Laboratory data

## NaCrSe2 (R-3m): Lowest Se fraction x at which Te-substituted NaCrSe2, NaCr(Te1-xSex)2, was confirmed to keep the R-3m stacking of NaCrSe2 (32% of the Se replaced by Te). It is a bound, not the phase boundary: crystals with x of 0.5 or less have the P-3m1 stacking of NaCrTe2
Measured results
value: 0.68 Se fraction x of the anion sites in NaCr(Te1-xSex)2